Values from experiment

- Mo (Im-3m, 2298 K): Approximate maximum solubility of Si in bcc Mo, near the Mo3Si peritectic temperature of 2298 K: value (experimental) 4 at.% Si
- YAl2 (Fd-3m, polycrystal, 773 K): Maximum solid solubility of Si in the cubic Laves phase YAl2 at 773 K, in atomic percent of all atoms (upper limit of Si uptake before Y-Al-Si ternary phases form): value (experimental) 0.9 at.% Si